Reported measurements

compound, source, value [nm per unit x]
"SbSI (Pnma, nanostructure): Slope of the (121) interplanar spacing (Pnam axes, chains along c) with Se content x in SbS1-xSexI, where Se replaces S (not I): linear fit over x = 0 to 1, starting from 0.2984 nm at x = 0; positive means Se expands the lattice", lab-measured, 0.00511